Ge₁₀Lu₅Rh₄
Energy gap: 0 eV

GeSe
Energy gap: 1.16 eV

CaMnGe₂O₆
Energy gap: 3.44 eV

Li₂In₂GeS₆
Energy gap: 3.45 eV

Cs₂SnGeBr₆
Energy gap: 1.9 eV

K₂FeGe₃Se₈
Energy gap: 1.95 eV

NaBa₄Ge₃S₁₀Cl
Energy gap: 3.49 eV

HgEuGeSe₄
Energy gap: 1.97 eV

CeNiGe₂
Energy gap: 0 eV

Ge₃₈Sb₈I₈
Energy gap: 1.16 eV